InHg is a metal, with no bandgap.

It takes about 1.48 eV to lift an electron across the bandgap of Ir₆In₃₂S₂₁.

The bandgap is 0.89 eV in Cu0.55Ag0.4InTe2, against 0.26 eV in EuIr₄In₂Ge₄.

The accepted value for the bandgap of KInSn₂S₆ is 2.17 eV.

For SrIr₄In₂Ge₄, the bandgap is around 0.25 eV.